It takes 0.13 eV to lift an electron across the band gap of ReSi2. The band gap in Rb3Sb amounts to 1.0 eV. RbSb's band gap is 0.88 eV. The accepted value for the band gap of Rb2AgPS4 is approximately 2.6 eV. Consider Rb4CuSb2Cl12, which has a band gap of around 0.9 eV. What is the band gap of Rb2Cr3As3? It has none, as it is a metal.